| Compound | Band-gap energy (eV) |
|---|---|
| SrPd3O4 | 0.22 |
| Sr(ZnSb)2 | 0.27 |